The band gap in Na0.75Cu0.25In5S8 amounts to around 1.85 eV.

K3Sm(AsS4)2 has a band gap of 2.2 eV.